Reported measurements

According to lab measurements, Gd6Mn23 (Fm-3m) has a unit cell of a = 12.578 Å, 17.15 Å³ per atom.
In the laboratory, Ba0.8Nb5O8 (P4/m) shows a unit cell of a = 6.608 Å, c = 4.107 Å.